| Compound | E_g (eV) |
|---|---|
| AgInTe2 | 0.96 |
| Ba3In2Ag2Se2O5 | 1.44 |
| Ag2In2GeSe6 | 1.55 |
| AgBi2 | 0 |